Take the gap of AgGaS2 to be 2.7 eV.

The valence and conduction bands of Gd4GaSbS9 are separated by 2.41 eV.

UCoGa5 is metallic, so its gap is 0 eV.

The conduction band of Cu2Ga2.4ZnS5.6 lies about 2.3 eV above its valence band.